The conduction band of Ga0.8In1.2Se3 lies 2.19 eV above its valence band.

The conduction band of CdSe lies 1.74 eV above its valence band.

K2Ag2SnSe4 (E_g = 1.8 eV) is a semiconductor.

Take the energy gap of Cu2MnSnSe4 to be 0.88 eV.

La4Se3O4 is characterized by an energy gap of around 1.89 eV.

TlInGe2Se6 is a semiconductor with an energy gap of about 2.38 eV.